Consider Li2CdGeS4, which has a forbidden gap of 3.15 eV.

It takes 1.56 eV to lift an electron across the forbidden gap of Cd0.908Zn0.092Te.

Cd0.97Be0.03Te has a 1.61 eV forbidden gap.

Consider Cd0.9Zn0.1Te, which has a forbidden gap of around 1.57 eV.

CsCdDySe3 is a semiconductor with a forbidden gap of 2.57 eV.

CdSiAs2 is characterized by a forbidden gap of 1.55 eV.

What is the forbidden gap of Eu(CdSb)2? It is 0.52 eV.

CdIn2Se2S2 has a 1.95 eV forbidden gap.

CdGeAs2 is a semiconductor with a forbidden gap of 0.53 eV.

The valence and conduction bands of CdP4 are separated by around 1.0 eV.